Measured properties

KBe2BO3F2 (R32, powder, 295 K): Volume of the hexagonal cell (three formula units) at 9.7 GPa hydrostatic pressure, down from 316.0 A^3 at ambient pressure by measurement -> value 262.8 A^3
RbBr (Fm-3m, powder, 300 K): Volume per formula unit of RbBr after the change from rocksalt to the CsCl-type structure, extrapolated to zero pressure at 300 K from compression data up to 26 GPa by measurement -> value 69.31 A^3
TiZnO3 (R-3, powder): Unit-cell volume (hexagonal cell, 6 formula units) of ZnTiO3 in the LiNbO3-type R3c phase recovered from high pressure; smaller than the 311.1319 A^3 measured for the ilmenite R-3 phase by measurement -> value 308.33 A^3
BaMg(CO3)2 (R-3m): Unit-cell volume (four formula units) of the high-pressure C2/c phase of norsethite, measured at 3.00 GPa and not at zero pressure, with a = 8.6522 Å, b = 4.9774 Å, c = 11.1542 Å and beta = 104.928° by measurement -> value 464.2 A^3
ScF3 (Pm-3m, powder, 298 K): Cubic unit-cell volume at room temperature and ambient pressure with 30% of Sc replaced by Zr (charge balanced by interstitial F); smaller than the 64.640 A^3 of undoped ScF3 by measurement -> value 63.769 A^3
RbAlF4 (P4/mbm, powder): Cell volume (four formula units) of the orthorhombic Pmmn phase of RbAlF4 at very low temperature, far below the 282 K transition by measurement -> value 324.3 A^3